Ag2BaGeS4 is a semiconductor. Its energy gap is about 2.12 eV. For BaGe7P12, $E_g$ = 1.6 eV. Cu6Ge6O24H12 possesses an energy gap of about 3.76 eV. The energy gap of UCoGe is 0 eV, as it is metallic. Tl2HgGeSe4 is a semiconductor with an energy gap of 1.28 eV. The energy gap of Eu3Ag2Ge2Se8 is 2.0 eV. How wide is the energy gap in Na8Mn2(Ge2Se6)2? It's around 1.95 eV. Li0.9Zn0.1Ge1.9Ga0.1N3 is a wide-gap material whose energy gap is around 3.72 eV. The energy gap of Sr2FeGe2S6O is 2.24 eV. Y5Ge3 has no energy gap: it is a metal.